The band gap is 2.55 eV for K₂PdC₂, 1.6 eV for Cs₂PdBr₆, 0 eV for EuPd₂Sb₂, 0 eV for Pd₃Te, 0 eV for ScPdSi and 0 eV for Pd1.5Te2.